Some typical values of the bandgap are 0.94 eV for CuIn5Te8, 0 eV for Pd2ZrIn, 1.98 eV for Ga0.2In1.8Se3, 0 eV for InPt3, 0.9 eV for In4S5 and 0.48 eV for In4Te3.